The valence and conduction bands of MgSiN2 are separated by about 5.6 eV. Another example is Y3Si5N9O, with a bandgap of approximately 4.0 eV.